| Compound | E_g (eV) |
|---|---|
| CaAlSi | 0 |
| KCaF3 | 10.86 |